Table 9. Band gap of some solids
Material	Eg (eV)
Zn3Pb3TeP2O14	4.9
Pb	0
PbVO2(SeO3)F	2.69
KPb2Br5	4.12